| Crystal | Gap (eV) |
|---|---|
| Eu2CuO4 | 1.7 |
| STO (SrTiO3) | 3.2 |
| cesium iodate | 4.2 |
| samarium oxide | 5.0 |
| Ca3Ti2O7 | 3.94 |
| yttrium orthoferrite | 2.6 |